Energy gap
- Mg3As2: 2.6 eV
- LaRh2As2: 0 eV
- B12As2: 3.47 eV
- SbAs: 0 eV
- K7TaAs4: 1.8 eV
- As4S4: 2.5 eV